Table 9. Band gap of some solids
Material	E_g (eV)
KTbSe₄	1.65
ZnIn₂Se₄	1.82
Eu₄O₄Se₃	1.26
LaFS0.25Se0.75	2.28
CdIn₂Se₂S₂	1.95
Cs₃AuP₂Se₈	2.24
Li₃Ge₃Se₆	2.08
Zn0.51Mn0.49Ga2Se4	2.38
Tl₄SiSe₄	1.7
ZrSe₂	1.2